Al2SiO5
Bandgap: 9.4 eV

SrAuSi3
Bandgap: 0 eV

Tb2Mo3Si4
Bandgap: 0 eV

SiHO0.14
Bandgap: 2.47 eV